The forbidden gap is 1.3 eV for CuNb3O8, 0 eV for OsNb, 4.4 eV for yttrium orthoniobate and 0 eV for niobium tin carbide (Nb2SnC).